Measured properties

compound & method & Sommerfeld coefficient [mJ/(mol K²)] \\
\hline
ScRuSi (Pnma, from 1.8 to 6 K, from the heat capacity, on a polycrystal) & experiment & 12 \\
YbCdSn (P-62m, from 4 to 7 K, from the heat capacity, on single crystals) & experiment & 28 \\